Measured properties

## TePb (Fm-3m): Slope dEg/dx of the band gap of Pb1-xSnxTe with the fraction x of Pb replaced by Sn, on the Pb-rich side, from an empirical fit to measured low-temperature gaps; negative means that Sn narrows the gap (by 5.35 meV for each 1% of Pb replaced)
Experimental results
value: -535 meV per unit Sn fraction x